Lu2SO2
Band gap: 4.48 eV

LuRh2
Band gap: 0 eV

LuGa3
Band gap: 0 eV

Lu2O3
Band gap: 5.5 eV